Bandgap
- K2Cd2Te3: 1.93 eV
- Bi(SbTe2)3: 0.17 eV
- Ge8Sb2Te11: 0.58 eV
- Cd0.2945Hg0.7055Te: 0.22 eV
- BeTe: 2.8 eV
- RhTeCl: 0.7 eV
- Cu0.88Ag0.1InTe2: 0.96 eV
- Cd4HgTe5: 1.05 eV
- Hg3Te2UCl6: 2.6 eV
- GeTe: 0.7 eV